Mn₁₅Si₂₆ and lithium manganese oxide have band gaps of 0.7 and 1.2 eV, respectively. AuMn has a band gap of 0 eV. It is a metal. Manganese(II) metavanadate (MnV₂O₆) possesses a band gap of about 1.31 eV.